| Crystal | Eg (eV) |
|---|---|
| GaCuO2 (Pna21) | 1.47 |
| MgO | 7.8 |
| Zn2In2O5 | 2.9 |
| Y2Ir2O7 | 0.4 |
| Lu0.5Sc0.5FeO3 | 1.75 |
| Eu2SiO4 | 2.5 |
| LaBiSSeO | 0.5 |
| YbFeO3 | 2.1 |
| C4H4N6O5 | 2.45 |
| Hg(CNO)2 | 4.4 |